composition, source, value [% Te on the chalcogen sites]
"WTe2 (Pmn21, nanostructure, 1 layer): Phase boundary in monolayer WTe2 alloyed with S: the semimetallic 1T' structure of WTe2 is kept at Te contents at or above this value (up to about half of the Te replaced by S); more S-rich sheets take the semiconducting 2H structure", measured, 50